Bandgap
- RbCuZrSe₃: 0.95 eV
- Cu1.85Zn0.66Cd0.44SnS4.1: 1.41 eV
- Cu₂BaSnSe₃S: 1.55 eV
- Nb₈Cu₂O₂₁: 1.65 eV